The accepted value for the band gap of TlPb₂Br₃I₂ is about 2.53 eV. For TlBiS₂, Eg = 0.4 eV.